Measured properties

In the laboratory, PdH (Fm-3m, polycrystal) shows a bulk modulus of 187 GPa.
In the laboratory, PbBiO2Br (I4/mmm, powder, tetragonal Sillen X, 300 K) shows a bulk modulus of 53 GPa.
In the laboratory, ReB2 (P63/mmc, polycrystal, 300 K) shows a bulk modulus of 317 GPa.
In the laboratory, LaGaO3 (Pnma) shows a bulk modulus of 172 GPa.
According to lab measurements, TiC (Fm-3m) has a bulk modulus of 240 GPa.
In the laboratory, Cu3Sn (Cmcm, by the pulse-echo method) shows a bulk modulus of 113.8 GPa.
According to lab measurements, PNO (I-42d) has a bulk modulus of 71 GPa.
In the laboratory, TaN (P-6m2, powder) shows a bulk modulus of 369 GPa.